Li₂BaSnSe₄ is a semiconductor whose band gap is 2.18 eV.

Take the band gap of lithium zinc nitride to be 1.98 eV.

Li₂CdGeSe₄ possesses a band gap of 2.5 eV.

With a band gap of 4.0 eV, lithium indium oxide is a wide-gap material.

Li0.016Ni0.984O is known to have a band gap of approximately 3.85 eV.

The band gap in Li₂ZnGeSe₄ amounts to 2.5 eV.

LaCo₉Si₄ is a metal (E_g = 0 eV).

CsLa₂Ti₂NbO₁₀ possesses a band gap of 3.85 eV.

Consider La₃Sb₄Au₃, which has a band gap of around 0.15 eV.

GaLa₃ is a metal, with no band gap.